The band gap is 0 eV for Pd3Ag2S, 2.0 eV for In2S3, 2.07 eV for RbSnAsS5, 1.65 eV for Cu3HoS3, 0 eV for Gd4Sb3, 1.0 eV for K2CsSb, 2.22 eV for SbSBr, 1.49 eV for Al0.8Ga0.2Sb, 0.94 eV for Al0.2Ga0.8Sb and 0.7 eV for GaSb.